Bandgap
- Sr₃Sc₂Cu₂Se₂O₅: 2.9 eV
- Sr₃Ir₄Sn₁₃: 0 eV
- Rh₄Sn₁₃Sr₃: 0 eV
- SrBi₂Nb₂O₉: 3.43 eV